Reported measurements

Experiments find that Sr3Fe2O7 (P4/mmm) has a unit cell of a = 3.874 Å, c = 40.314 Å, 12.60 Å³ per atom.
Experiment gives YbIr (Pm-3m) a unit cell of a = 3.346 Å, 18.73 Å³ per atom.
Experiments find that Sr2V4Te2H2O17 (C2/c, 293 K) has a unit cell of 14.30 Å³ per atom.
Experiments find that TbNi8Si3 (C2/c, powder) has a unit cell of a = 6.32 Å, b = 13.699 Å, c = 7.492 Å.